The valence and conduction bands of Ti0.997V0.003O2 are separated by 3.16 eV.

The forbidden gap in Bi2Fe4O9 amounts to 2.1 eV.